| Compound | E_g (eV) |
|---|---|
| HgEuGeSe4 | 1.97 |
| Ge0.8Si0.2 | 0.86 |
| NbPtGe | 0 |
| YbNi2Ge2 | 0 |
| GePb4Se5 | 0.35 |
| Mg2Ge0.2Si0.8 | 0.79 |
| Na2In2GeSe6 | 2.47 |
| HfGeTe4 | 0.6 |
| K2EuGeSe5 | 1.84 |
| Ag0.5Ga0.5Ge0.5Se2 | 1.86 |